MnB (Pnma, ceramic, orthorhombic FeB-type) by measurement -> magnetic order ferromagnetic
TbH2 (Fm-3m, down to 4 K) by measurement -> magnetic order antiferromagnetic